It takes 1.1 eV to lift an electron across the bandgap of Cu2NiSnSe4. Co3Sn2S2 has a bandgap of 0 eV. It is a metal. SnS1.2Se0.8 and MgSnN2 have bandgaps of 1.71 and 2.3 eV, respectively. The bandgap of LiSn is 0 eV, as it is metallic. Pd2SnU2 is a metal, with no bandgap.